GeV4S8 (F-43m, lacunar spinel) | measured | static permittivity 13.2
Pb2O3 (P21/c, powder, 300 K) | measured | static permittivity 15
LaPO4 (P21/c, polycrystal) | measured | static permittivity 10.4
Eu(CdP)2 (P-3m1, in the basal plane, 10 K) | measured | static permittivity 18.9